How wide is the band gap in Ba3Sc0.5In1.5O5Cu2S2? It's 2.09 eV.

CuSSe is a metal, with no band gap.

Cu3Pd has no band gap: it is a metal.

The band gap in Cu1.97Zn0.98Ge0.09Si0.93Se4 amounts to around 2.04 eV.

Copper indium selenide (CuInSe2) is known to have a band gap of approximately 1.02 eV.

Copper manganese tin sulfide (Cu2MnSnS4) is known to have a band gap of about 1.59 eV.